| Material | Band gap (eV) |
|---|---|
| Cs2Sn2Br3I3 | 1.56 |
| Re6S8Br2 | 1.7 |